Consider Tl₄Sn₅S₁₂, which has a forbidden gap of approximately 1.51 eV.

CdMo₆S₈ is a metal, with no forbidden gap.

CoTa₃S₆ is a metallic conductor, and has no forbidden gap.

La₂S₃ has a wider forbidden gap (2.8 eV) than Ga₂Sn₂S₅ (2.14 eV).

The forbidden gap in Sr₃GeOS₄ amounts to approximately 4.1 eV.

The forbidden gap of Ba₂ThS₆ is about 2.46 eV.

It takes 1.36 eV to lift an electron across the forbidden gap of GeS0.46Se0.54.

Consider K₂Na₂Sn₃S₈, which has a forbidden gap of 2.38 eV.

The accepted value for the forbidden gap of S is approximately 2.6 eV.